Ti0.995Cu0.005O2 is a wide-gap material. Its band gap is about 3.17 eV. The conduction band of K2La2Ti3O10 lies 3.6 eV above its valence band. TiO2 (rutile) exhibits a band gap of 3.0 eV. CaTiO3 is characterized by a band gap of 3.5 eV. For Ti0.99Sn0.01O2, E_g = 3.32 eV. CeTiGe is a metal (E_g = 0 eV).